The gap is 0.53 eV for TaFeSb, 4.4 eV for SrTa2O6 (orthorhombic), 1.6 eV for Ba3Ta2Se9, 0 eV for Ta3Be2, 0 eV for Tb and 2.0 eV for TbO2.